The forbidden gap in NaBi(WO4)2 amounts to 3.47 eV.

TmV2BiO8 (E_g = 2.61 eV) is a semiconductor.

For LiNb3O8, the forbidden gap is around 3.71 eV.

What is the forbidden gap of Ba3Zn6(TeO6)(Si2O7)2? It is about 4.4 eV.

Take the forbidden gap of Na2Ta4O11 to be 4.3 eV.

For SmHfO2N, the forbidden gap is 2.85 eV.

For ZnBi2O6, the forbidden gap is 1.8 eV.

It takes 1.54 eV to lift an electron across the forbidden gap of Li2CuMo2O8.

AgIn(WO4)2 has a forbidden gap of about 3.12 eV.

Ag2CrO4 exhibits a forbidden gap of 1.8 eV.